Forbidden gap
- CsSnBr₂Cl: 2.1 eV
- K₂Ag₂Sn₂S₆: 2.43 eV